Values from experiment

[experimental] Ba(FeAs)2 (I4/mmm, film, 9.1 nm, 160 K): Longitudinal sound speed along c in a 9.1 nm (001) film on LiF, higher than the 3120 m/s of a 62.4 nm film; the authors attribute the stiffening to interface strain: value = 3323 m/s